{"formula": "C10H8Cl2CuI2N2 (P-1, 120 K)", "source": "measured", "unit cell": "a = 4.01 Å, b = 8.489 Å, c = 10.14 Å"}
{"formula": "Ba2SrV2O8 (R-3m)", "source": "measured", "unit cell": "a = 5.736 Å, c = 20.904 Å"}